| Material | Gap (eV) |
|---|---|
| RbPb2Br4I | 2.94 |
| CsPbBrCl2 | 2.88 |
| TlPb2Br0.5I4.5 | 2.39 |
| Cs2SnCl2.97Br3.03 | 3.59 |
| Pb3.0SBr2.6I1.5 | 2.33 |
| Pb2BO3Br | 3.33 |
| Ag6PS5Br | 1.95 |
| BiOBr0.625I0.375 | 1.84 |
| CsBr | 7.3 |
| AgBr | 2.6 |